Hg₃TaF₆ is a metal (E_g = 0 eV).

How wide is the band gap in SnI₂(O₃F)₂? It's 4.08 eV.